Pb0.93Sn0.07Te
Energy gap: 0.16 eV

copper cadmium tin selenide (Cu2CdSnSe4)
Energy gap: 0.94 eV

Sr2TiO3F2
Energy gap: 3.36 eV

SrPt2Bi2
Energy gap: 0 eV

strontium hexaluminate
Energy gap: 7.6 eV

strontium hexaboride (SrB6)
Energy gap: 1.0 eV

Sr3Ir4Sn13
Energy gap: 0 eV

SrZn2P2
Energy gap: 1.7 eV

strontium orthoplumbate
Energy gap: 1.75 eV

Sr0.95La0.05TiO3
Energy gap: 3.02 eV